The band gap of AlH3 (3.72 eV) is narrower than that of LiH3(SeO3)2 (4.9 eV). Zn(OH)F is characterized by a band gap of 3.6 eV. The conduction band of C10H8 lies 5.0 eV above its valence band.